Band gap
- HgGa2Se4: 1.95 eV
- Cu2CdGeS0.8Se3.2: 1.45 eV